| Crystal | Band-gap energy (eV) |
|---|---|
| cadmium iron oxide (CdFe2O4) | 2.3 |
| Gd4O4Se3 | 1.46 |